Values from experiment

compound	magnetic order (measured)
Pr2Be2GeO7 (P-421m, though the spins freeze)	none